Take the gap of zinc orthosilicate (Zn₂SiO₄) to be approximately 5.4 eV. It takes 3.6 eV to lift an electron across the gap of iron pyroborate (Fe₂B₂O₅). For In₂O₃(ZnO)₃, $E_g$ = 2.6 eV. $E_g$(sodium bromate (NaBrO₃)) = 4.85 eV. The gap of lanthanum dititanate is approximately 3.8 eV. SrPd₃O₄ possesses a gap of 0.22 eV. The accepted value for the gap of lithium cobalt(II) phosphate is around 4.6 eV. NpPt₃ is a metal ($E_g$ = 0 eV). NpAl₂ is a metallic conductor, and has no gap. NpOs₂ has no gap: it is a metal.